compound & method & unit cell \\
\hline
SrNi4Sn2 (I4/mcm) & experiment & a = 7.892 Å, c = 7.748 Å \\
Ag1.046Pd2.954 (Fm-3m) & experiment & a = 3.936 Å \\
Gd2TeO2 (I4/mmm) & experiment & a = 3.962 Å, c = 12.532 Å \\
NdB4 (P4/mbm) & experiment & a = 7.178 Å, c = 4.1 Å, 10.56 Å³ per atom \\
In3Co (P42/mnm) & experiment & a = 6.834 Å, c = 7.092 Å, 20.70 Å³ per atom \\
SrSn2Pt (Cmcm) & experiment & a = 4.626 Å, b = 19.328 Å, c = 4.58 Å \\
Cs2CuCl2.5Br1.5 (I4/mmm, tetragonal layered, 295 K) & experiment & a = 5.266 Å, c = 16.666 Å \\
In0.99003Sn0.00997 (I4/mmm, 78 K) & experiment & c = 4.947 Å \\
C10H12Cu2N4O13Sr (P-1, 296 K) & experiment & 10.12 Å³ per atom \\
H16PbC6N2Cl4 (P212121, 100 K) & experiment & a = 7.747 Å, b = 13.591 Å, c = 16.911 Å, 15.35 Å³ per atom \\
CeVO4 (I41/a, powder) & experiment & a = 5.163 Å, c = 11.849 Å \\
C8H8NO2 (P-1, 173 K) & experiment & 9.40 Å³ per atom \\
NdCd (Pm-3m, powder) & experiment & a = 3.82 Å \\
HgTe (F-43m) & experiment & a = 6.447 Å, 33.50 Å³ per atom \\
YZnAsO (P4/nmm, powder) & experiment & a = 3.943 Å, c = 8.843 Å \\
Si2H18C6S (C2/c, 100 K) & experiment & 10.43 Å³ per atom \\